Band-gap energy
- Sr3.00N0.97O0.050Bi1.060: 0.89 eV
- CsTaN₂: 2.2 eV